The bandgap in manganese(II) carbodiimide amounts to 3.4 eV. Strontium niobium oxynitride has a 1.8 eV bandgap. The bandgap of C₂H₈CdI₂N₄S₂ is 3.83 eV. AgH₃C₄IN and Ca₂Si₅N₈ have bandgaps of 2.92 and 4.96 eV, respectively. Calcium nitride (Ca₃N₂) has a 1.55 eV bandgap. Lithium aluminum nitride (Li₃AlN₂) is known to have a bandgap of 4.4 eV. Thorium nitride chloride (ThNCl) possesses a bandgap of 3.79 eV. Mo₈Ga₄₁ is a metal, with no bandgap. AgMo₆S₈ is a metal, with no bandgap.